Table 4. Band gap of some solids
Material	Eg (eV)
Pb5Ge3O11	3.2
PbBi2Se4	0.32
V3Pb	0
Ca2Pb	0.46
SrPbO3	1.76
Cs4PbCl6	4.37
Pb0.975Na0.025Se0.5S0.25Te0.25	0.28
NbPbS3	0
Pb3MgNb2O9	3.41
RbPb2Nb3O10	2.6